| Material | $E_g$ (eV) |
|---|---|
| Ba0.75Sr1.25ZnWO6 | 3.58 |
| CaZn2N2 | 1.9 |
| K2ZnS2 | 3.9 |
| MnZnTe2 | 2.0 |